[measured] PrFe4As12 (Im-3, filled skutterudite, LaFe4P12 type, 300 K): resistivity = 300 μΩ cm
[measured] Mo0.81Ta0.19 (Im-3m, 273 K): resistivity = 11.8 μΩ cm
[measured] FePd (P4/mmm, film, 31 nm, in the basal plane, 270 K): resistivity = 18 μΩ cm
[measured] CeN (Fm-3m, film, 295 K): resistivity = 68.5 μΩ cm